Laboratory data

| compound | saturation moment per atom [μB], experimental |
|---|---|
| NiFeMnSn (F-43m, disordered quaternary Heusler) | 1.045 |
| Fe3N (P6322) | 1.5 |
| VGaCoRu (Pm-3m, 5 K) | 0.21 |
| Fe2N0.636C0.204 (P-31m, 80 K) | 1.024 |
| CrFeCoSi (Fm-3m) | 0.705 |
| Ni0.558Fe0.442 (Fm-3m, 2 K) | 1.666 |
| DySiNi (Pnma, polycrystal, 2 K) | 3.033 |
| Co1.4Mn1.6Ga (F-43m, 5 K) | 0.7225 |
| MnNi2Sb (Fm-3m) | 0.8175 |
| Co1.25Cr0.75FeGe (Fm-3m, 1.8 K) | 0.945 |
| Fe0.66Co0.34 (Im-3m, nanostructure, 5 K) | 2.369 |
| UCuAs2 (P4/nmm) | 0.3175 |
| La2NiMnO6 (P21/c, polycrystal, 5 K) | 0.424 |
| Cr2HgS4 (Fd-3m, 2 K) | 0.8571 |
| Mn0.7733Fe0.1933Ga0.3333 (P63/mmc, 5 K) | 0.1154 |
| NpFe2 (Fd-3m, polycrystal) | 1.127 |
| Sr0.4Ca0.6RuO3 (Pnma, orthorhombic GdFeO3-type perovskite) | 0.032 |
| CoFeMnGa (F-43m, 5 K) | 0.8 |
| GdNiAl4Ge2 (R-3m, 1.8 K) | 0.8375 |
| YCo3NiB (P6/mmm, 4.2 K) | 0.2833 |
| GdRh3B (Pm-3m, ceramic, cubic perovskite, 2 K) | 1.374 |
| UAlIr (P-62m) | 0.32 |
| CeAgSb2 (P4/nmm, tetragonal, 2 K) | 0.1175 |
| CePd2P2 (I4/mmm, ThCr2Si2-type tetragonal) | 0.386 |
| URhGe (Pnma, 2 K) | 0.1357 |
| DyCo4Ga (P6/mmm, 4 K) | 0.7833 |
| NdNiSn (Pnma, along b, 2 K) | 0.64 |
| TlCu1.73Fe0.27Se2 (I4/mmm) | 0.05584 |
| Co2FeAl (Fm-3m, L2_1 Heusler, partly disordered) | 1.323 |
| GdRu2Zn20 (Fd-3m, cubic CeCr2Al20 type, 1.85 K) | 0.3152 |
| La2CoMnO6 (P21/c, film, 26 nm, 10 K) | 0.59 |
| Co1.2Mn1.8Ga (F-43m, 5 K) | 0.61 |